Gap
- BaCoSO: 1.3 eV
- Ba₂Mn₂Sb₂O: 0.59 eV